Lead fluorochloride (PbClF) has a 5.2 eV forbidden gap. PbHg₃Ti₄O₁₂ exhibits a forbidden gap of 2.12 eV. The accepted value for the forbidden gap of Pb₉As₄S₁₅ is approximately 1.6 eV. For Pb₄SeBr₆, the forbidden gap is 1.6 eV. Lead hafnium oxide (PbHfO₃)'s forbidden gap is 3.4 eV. The valence and conduction bands of CsPbBr0.6Cl2.4 are separated by 2.79 eV.